Forbidden gap
- AgIn5Te8 (alloy): 0.99 eV
- BeTe: 2.8 eV
- Cd0.9482Zn0.0518Te: 1.54 eV
- VAl(TeO4)2: 2.9 eV